Values from experiment

composition	value (measured) [meV]
Si (Fd-3m): Ionisation energy of the isolated interstitial (not substitutional) lithium donor in silicon: depth of its ground state below the conduction band minimum, positive downward; dilute limit	33.02
GaN (F-43m, film): Ionization energy of the shallow Mg acceptor in Mg-doped zinc-blende GaN, i.e. the acceptor level's height above the valence band maximum (positive = inside the gap), at dilute doping	230
Co3(SnS)2 (R-3m): Energy of the deepest of three resolved electronic bound states at a single sulfur vacancy in the top layer of the S-terminated (0001) cleavage surface, relative to the Fermi level (negative is below it, occupied). This is an electronic level, not a formation energy	-322
Ga2O3 (C2/m): Activation energy of the shallow Zr donor (Zr on a Ga site) in beta-Ga2O3, measured downward from the conduction band edge; approximate value for crystals with nominally 0.1-0.5 at% Zr and 6.5e17 to 5e18 electrons per cm3	10